The band gap is 2.43 eV in Ag3PS4, against 2.17 eV in Cs5P5Se12.

How wide is the band gap in ScPO4? It's 7.2 eV.

FeP2 possesses a band gap of around 0.37 eV.

MgTi2(PO5)2 is a wide-gap material with a band gap of 3.37 eV.

Ag7PbP3S12 possesses a band gap of around 2.09 eV.